What is the bandgap of zinc indium selenide? It is around 1.82 eV. In1.2Ga0.8HgSe4 has a 1.79 eV bandgap. Ga0.75In0.25Sb has a 0.5 eV bandgap. For LaInPt, the bandgap is zero. Diindium trisulfide (In₂S₃) has a bandgap of 2.0 eV. The accepted value for the bandgap of silver indium oxide is about 1.92 eV.